By experiment, one obtains for CsLiMoO4 (F-43m, cubic, point group -43m) an electronic permittivity of 2.468.
Measurements on HgS (P3121, cinnabar (trigonal alpha-HgS), in the basal plane) yield an electronic permittivity of 6.9.
Measurements on NaBr (Fm-3m) yield an electronic permittivity of 2.59.
Measurements on Bi2Te3 (R-3m, in the basal plane) yield an electronic permittivity of 85.
By experiment, one obtains for Eu(CdP)2 (P-3m1, in the basal plane, 10 K) an electronic permittivity of 12.4.
By experiment, one obtains for ScN (Fm-3m) an electronic permittivity of 8.3.
By experiment, one obtains for AlPO4 (P3221, along c) an electronic permittivity of 2.35.
Measurements on SiC (P63mc, along c) yield an electronic permittivity of 6.84.
By experiment, one obtains for SnP2S6 (R3, in the basal plane) an electronic permittivity of 6.645.
By experiment, one obtains for CdO (Fm-3m, film) an electronic permittivity of 5.6.
By experiment, one obtains for CuO (C2/c, along b) an electronic permittivity of 5.9.
Measurements on Ba2Mg2Fe12O22 (R-3m, Y-type hexaferrite, in the basal plane, 10 K) yield an electronic permittivity of 4.52.
By experiment, one obtains for NdGaO3 (Pnma, along b, 295 K) an electronic permittivity of 4.08.
Measurements on LiH (Fm-3m) yield an electronic permittivity of 3.61.
Measurements on KNbO3 (Pm-3m) yield an electronic permittivity of 4.69.
Measurements on Cu2ZnSnSe4 (I-4) yield an electronic permittivity of 8.87.